Some typical values of the gap are 1.2 eV for FeZnMo₃O₈, 3.25 eV for Na₂ZnGe₂S₆, 3.1 eV for zinc metatitanate (ZnTiO₃) and 2.69 eV for ZnBi₁₂O₂₀.